Tl0.9In0.9Sn0.1Se2 has a gap of 1.66 eV. With a gap of 3.17 eV, Na₂In₂GeS₆ is a wide-gap material. InHg is a metal (Eg = 0 eV). The gap is 2.9 eV in Gd₂InSbO₇, against 2.25 eV in Al0.25Ga0.25In0.5P. The gap of Ba₂In₂Si₃O₁₀S is 4.64 eV. InPd has no gap: it is a metal. UPdIn is metallic, so its gap is 0 eV. The accepted value for the gap of InAs0.81P0.19 is 0.56 eV. LuIn₃ is metallic, so its gap is 0 eV.